Some typical values of the gap are 0 eV for molybdenum monocarbide, 3.24 eV for NaBiMoWO8, 0 eV for DyMo6S8 and 0 eV for MoRe.